FeSb₂Te
Band-gap energy: 0.27 eV

HgIn₂Te₄
Band-gap energy: 0.86 eV

HfGeTe₄
Band-gap energy: 0.6 eV

Sr2Ni0.6Zn0.4TeO6
Band-gap energy: 3.8 eV

CoTeO₄
Band-gap energy: 2.42 eV

TeI (α)
Band-gap energy: 1.32 eV

Te₂V₂O₉
Band-gap energy: 2.0 eV

In8S2.82Te12.18
Band-gap energy: 1.12 eV

Bi2Te1.584S1.416
Band-gap energy: 0.2 eV

Cd0.2995Hg0.7005Te
Band-gap energy: 0.23 eV